Measured properties

Ga2O3 (C2/m) by measurement -> elastic constant C22 343.9 GPa
SrSO4 (Pnma, 100 K) by measurement -> elastic constant C22 95 GPa
KNO3 (Pnma) by measurement -> elastic constant C22 37.16 GPa
As2S3 (P21/c) by measurement -> elastic constant C22 27.1 GPa